Laboratory data

| compound | value [GPa], experimental |
|---|---|
| LaSe (Fm-3m, powder): Pressure at which rock-salt (B1) LaSe transforms to the CsCl-type (B2) structure on compression | 19 |
| GaN (P63mc, powder): Pressure at which wurtzite GaN transforms to the rocksalt structure on compression; rocksalt is the high-pressure phase | 52.2 |
| LiInSe2 (Pna21, powder): Pressure above which annealing at 210-230 °C turns LiInSe2 into the cation-ordered R-3m (alpha-NaFeO2-type) phase. The annealing starts from the metastable cation-disordered NaCl-type phase, made by compressing Pna21 LiInSe2 beyond 4.2 GPa, so this is a formation threshold and not an equilibrium Pna21 to R-3m transition pressure | 1.5 |
| Sr(AlSi)2 (P-3m1, powder, 300 K): Resistance of the cell volume to hydrostatic pressure, -V dP/dV at zero pressure (bulk modulus, uncertainty 9 GPa), from a Murnaghan fit of volume against pressure with its pressure derivative left free | 64 |
| InSe (P63/mmc, 3-layer polytype): Elastic constant C33 (perpendicular to the layers) of bulk InSe in the rhombohedral R3m phase (γ polytype); the constant itself, not a difference from the P63/mmc phase | 36 |
| La2O3 (P-3m1, powder): Pressure up to which La2O3 was seen to keep its hexagonal A-type structure on compression (a lower bound on its stability, not a transition pressure) | 26.5 |
| Xe (Fm-3m): Pressure at which the band gap of xenon closes (insulator to metal), in the hcp phase that has replaced fcc at these pressures, from optical absorption; uncertainty 5 GPa | 132 |
| AlH3 (R-3c, powder): Approximate bulk modulus -V dP/dV (positive: volume shrinks under pressure), from a Birch-Murnaghan fit to the volume of alpha-AlH3 compressed up to 7 GPa | 40 |